Some typical values of the bandgap are 1.12 eV for Eu(ZnAs)2, 2.42 eV for ZnSe0.91Te0.09, 3.23 eV for Zn2InGaO5, 1.82 eV for zinc indium selenide (ZnIn2Se4), 2.66 eV for Zn0.97Cd0.03Se and 3.4 eV for K2ZnSe2.